LaHg (Pm-3m) by measurement -> unit cell a = 3.837 Å, 28.25 Å³ per atom
FeC12O6N24H24Br2 (P-1, 173 K) by measurement -> unit cell 10.51 Å³ per atom
P2Pb8O13 (C2/m) by measurement -> unit cell 16.77 Å³ per atom
PaCl4 (I41/amd) by measurement -> unit cell a = 8.377 Å, c = 7.481 Å, 26.25 Å³ per atom